Reported measurements

Measurements on AgH8C3N5O2 (P21, 296 K) yield a unit cell of 10.47 Å³ per atom.
By experiment, one obtains for NbTaTiVWC5 (Fm-3m, ceramic, rock-salt high-entropy carbide) a unit cell of a = 4.355 Å.